For Bi₇O₅F₁₁, the band gap is about 4.05 eV. Cs3(Sb0.43Bi0.57)2Br9 has a 2.11 eV band gap. RbBiS₂ exhibits a band gap of approximately 1.36 eV. BaBiSe₃ (Eg = 0.9 eV) is a semiconductor. Bi₂S₃ is known to have a band gap of 1.3 eV. For KBi₃S₅, Eg = 1.26 eV. Consider Bi₂Se₃, which has a band gap of 0.27 eV. Going from Ge₃Bi₂Te₆ to Pb₇Bi₄Se₁₃, the band gap rises from 0.24 eV to 0.29 eV. TbV₂BiO₈ (Eg = 2.62 eV) is a semiconductor.